Some typical values of the gap are 0 eV for Na2Ba6Si46, 0 eV for Rh3Si5Y2, 1.2 eV for Sm2CuO4, 0 eV for Sm, 0 eV for SmFe4P12 and 1.9 eV for SmZnAsO.